Band gap
- Bi3SbO7: 2.71 eV
- Ge3Bi2Te6: 0.24 eV
- Bi12SnO20: 2.86 eV
- Li3Bi: 0.7 eV